compound, source, value [mJ/(mol K2)]
"NbB2 (P6/mmm, polycrystal): Electronic heat-capacity (Sommerfeld) coefficient of metallic NbB2 with a nominal 9% of the Nb replaced by Ni, up from 2.217 mJ/(mol K2) in undoped NbB2", measured, 3.602